By experiment, one obtains for Mn0.98Mg0.01Ca0.01CO3 (R-3c) a bulk modulus of 114.3 GPa. Measurements on Be3Al2Si6O18 (P6/mcc, beryl, hexagonal) yield a bulk modulus of 180 GPa.